| Material | Forbidden gap (eV) |
|---|---|
| Ga0.75In0.25Sb | 0.5 |
| gallium monoarsenide | 1.42 |
| Ga2SeTe2 | 1.27 |
| LaGa2 | 0 |
| digallium tritelluride | 1.1 |
| Ga0.997B0.003Se | 1.96 |
| Cu0.59Ga0.575Ge0.42S2 | 2.41 |
| Mo8Ga41 | 0 |
| gallium iodate (Ga(IO3)3) | 3.94 |
| GaV4Se8 | 0.17 |